Measured properties

| composition | unit cell, experimental |
|---|---|
| C14H9ON2 (P-1) | 11.07 Å³ per atom |
| Pd0.99Te0.31Bi0.70 (P63/mmc) | a = 4.204 Å, c = 5.69 Å |
| CuHCIN (Pnma, 150 K) | a = 6.913 Å, b = 9.777 Å, c = 15.75 Å, 17.74 Å³ per atom |
| CaH4C2S2N2O2 (Pnma) | a = 12.801 Å, b = 7.903 Å, c = 7.269 Å, 14.14 Å³ per atom |
| C2H6O4N5 (P-1, 173 K) | 9.45 Å³ per atom |
| LiCrGe2O6 (P21/c, powder, monoclinic pyroxene, low-temperature, 2 K) | a = 9.792 Å, b = 8.715 Å, c = 5.335 Å |
| LiPH6C3O7 (P-1, 85 K) | 9.61 Å³ per atom |
| C10H24N2NiO6 (C2, 293 K) | 8.98 Å³ per atom |
| MnSnIr (F-43m) | a = 6.182 Å, 19.69 Å³ per atom |
| Sr4Ti5Si4O22 (C2/m) | 12.09 Å³ per atom |
| C8H16N2O8S2 (P-1, 125 K) | a = 5.254 Å, b = 6.59 Å, c = 10.342 Å |
| Tb4O4Se3 (C2/m, powder, 295 K) | b = 3.858 Å |